AlNb2 is metallic, so its gap is 0 eV. How wide is the gap in SrAl12O19? It's 7.6 eV. Al4SiC4 ($E_g$ = 2.5 eV) is a semiconductor. For AlNiU, the gap is zero.